Experimental results

Experiments find that LaH6Au3C6N6O3 (P63/mcm, 213 K) has a unit cell of a = 6.664 Å, c = 18.741 Å, 14.42 Å³ per atom.

Experiment gives YbCuSi (P63/mmc) a unit cell of a = 4.13 Å, c = 7.15 Å, 17.60 Å³ per atom.

Experiment gives Yb3Ge8 (P-1) a unit cell of 21.10 Å³ per atom.

Experiment gives Te2Mo (P63/mmc) a unit cell of a = 3.518 Å, c = 13.974 Å, 24.96 Å³ per atom.

Experiments find that TmZnPO (R-3m) has a unit cell of a = 3.859 Å.

Experiments find that BiI (C2/m, 302 K) has a unit cell of a = 14.359 Å, b = 4.423 Å, c = 10.481 Å.

Experiments find that BiBO3 (P21/c) has a unit cell of a = 6.585 Å, b = 5.027 Å, c = 8.349 Å.

Experiment gives C11H6S (P21, 293 K) a unit cell of 10.66 Å³ per atom.

Experiments find that TlFeSe2 (C2/m, powder) has a unit cell of a = 11.968 Å, b = 5.48 Å, c = 7.095 Å.

Experiments find that Bi2Se3O9 (P21/c, 293 K) has a unit cell of 15.25 Å³ per atom.

Experiment gives FeH20S2N2O14 (P21/c) a unit cell of 8.80 Å³ per atom.

Experiments find that Nb2Co4O9 (P-3c1) has a unit cell of a = 5.177 Å, c = 14.168 Å, 10.96 Å³ per atom.

Experiments find that VBr2 (P-3m1) has a unit cell of a = 3.77 Å.

Experiment gives RbAgUSe3 (Cmcm, 153 K) a unit cell of a = 4.206 Å.

Experiment gives (Ta0.38Ti0.62)3Al0.81C2 (P63/mmc) a unit cell of a = 3.098 Å, c = 18.614 Å.

Experiments find that BaAg2SnS4 (I222) has a unit cell of a = 6.854 Å, b = 7.127 Å, c = 8.117 Å, 24.78 Å³ per atom.

Experiments find that CdP2H16C5Cl2O9 (P-1, 150 K) has a unit cell of 10.71 Å³ per atom.

Experiments find that Ba2Sr3Ta4O15 (P-3m1) has a unit cell of a = 5.71 Å, c = 11.719 Å.

Experiments find that KClO4 (Pnma, 120 K) has a unit cell of a = 8.768 Å, b = 5.624 Å, c = 7.204 Å, 14.80 Å³ per atom.

Experiments find that YB6O12 (R3c, 100 K) has a unit cell of a = 8.346 Å, c = 20.58 Å, 10.89 Å³ per atom.

Experiments find that Ca3Fe2Si3O12 (Ia-3d, 293 K) has a unit cell of a = 12.063 Å, 10.97 Å³ per atom.

Experiments find that Ni2B (I4/mcm) has a unit cell of a = 4.992 Å, c = 4.247 Å.

Experiments find that RbNdP4O12 (P21/c) has a unit cell of 13.86 Å³ per atom.

Experiments find that C9H3F9N (P-1, 100 K) has a unit cell of 11.07 Å³ per atom.

Experiments find that Mn3P4H2Pb2O16 (P21/c, 296 K) has a unit cell of 12.29 Å³ per atom.

Experiment gives BaCu2As2 (I4/mmm) a unit cell of a = 4.446 Å, c = 10.07 Å.

Experiments find that C2H4ON (Ama2, 298 K) has a unit cell of a = 12.105 Å, b = 13.554 Å, c = 5.207 Å, 8.90 Å³ per atom.

Experiments find that MoCl2 (Cmce) has a unit cell of a = 14.068 Å, b = 11.253 Å, c = 11.277 Å, 24.79 Å³ per atom.

Experiments find that C10H7Br2NO3S (P-1, 293.1 K) has a unit cell of a = 4.812 Å, b = 7.383 Å, c = 18.444 Å.

Experiments find that SbRu (Pnma) has a unit cell of a = 5.961 Å, b = 3.702 Å, c = 6.58 Å.

Experiments find that Cs3As11 (C2/c) has a unit cell of 34.78 Å³ per atom.

Experiments find that Ba3.00N0.94O0.040Bi1.00 (P63/mmc) has a unit cell of a = 7.613 Å, c = 6.681 Å.